With an energy gap of approximately 3.44 eV, InPS4 is a wide-gap material.

Take the energy gap of BaGa2GeS6 to be approximately 3.26 eV.